composition & method & ordered moment [μB] \\
\hline
DyCuAs2 (P4/nmm, give or take 1, at 2.5 K, by neutron diffraction, on a polycrystal, for Dy) & experiment & 10 \\
NdCoO3 (Pnma, powder, for Nd, 0.25 K) & experiment & 1.4 \\
Cu0.983Ni0.017GeO3 (Pmma, for Cu) & experiment & 0.06 \\
Fe4N (Pm-3m, at the cube corner, the larger of two, by neutron diffraction, for Fe) & experiment & 2.98 \\
YMnO3 (Pnma, the amplitude of a sinusoidal modulation, at 1.7 K, by neutron diffraction, on a polycrystal, for Mn) & experiment & 3.89 \\
Mn4Ta2O9 (P-3c1, powder, trigonal corundum-derived, for Mn, 1 K) & experiment & 4.8 \\
NdAlGe (I41md, noncentrosymmetric tetragonal I4_1md, for Nd, 1.5 K) & experiment & 3 \\
Ho2Ni3Si5 (Ibam, polycrystal, for Ho, 2 K) & experiment & 7.9 \\
Na2BaCo(VO4)2 (P-3m1, powder, for Co, 0.3 K) & experiment & 2.2 \\
EuCu2Sb2 (P4/nmm, powder, for Eu, 0.4 K) & experiment & 7.08 \\
LiMnAs (P4/nmm, powder, tetragonal, antiferromagnetic, for Mn, 1.6 K) & experiment & 3.72 \\
NdSbTe (P4/nmm, powder, for Nd, 1.8 K) & experiment & 1.7 \\
Fe2MnSi (Fm-3m, L2_1 full Heusler, for Mn) & experiment & 2.3 \\
Ti0.96Fe2.04 (P63/mmc, for Fe, 4 K) & experiment & 1.2 \\
Sr4Fe4O11 (Cmmm, the largest, as the other Fe site stays paramagnetic, for Fe) & experiment & 3.55 \\
Mn2FeReO6 (P21/c, powder, for Mn, 1.5 K) & experiment & 3.84 \\
PrFeAsO (P4/nmm, at 5 K, by neutron diffraction, on a polycrystal, for Pr) & experiment & 0.84 \\
PrCuSi (P63/mmc, powder, for Pr) & experiment & 1.4 \\
TbMgPb (I4/mmm, powder, for Tb, 2 K) & experiment & 8.11 \\
SrFe2S2O (Pmmn, powder, for Fe, 10 K) & experiment & 3.3 \\
LaFeAsO (Cmme, powder, orthorhombic, SDW antiferromagnetic, for Fe) & experiment & 0.35 \\
FeSn (P6/mmm, hexagonal kagome (CoSn type), for Fe, 100 K) & experiment & 1.85 \\
MnTiO3 (R-3, at 4.2 K, by neutron diffraction, for Mn) & experiment & 4.55 \\
HoFe10Mo2 (I4/mmm, for Fe, 6 K) & experiment & 1.7 \\